Experimental results

Q: What unit cell has been measured for MnSb (P63/mmc, powder)?
A: a = 4.14 Å, c = 5.78 Å.

Task: give the experimental result for C8H5Cl2NO2S4 (P-1, 293 K).
Answer: unit cell 14.7 Å³ per atom

Task: give the experimental result for MnB (Pnma, 295 K).
Answer: unit cell a = 5.54 Å, b = 2.96 Å, c = 4.13 Å

Q: What unit cell has been measured for BaH2O2 (P21/c, 200 K)?
A: 12.4 Å³ per atom.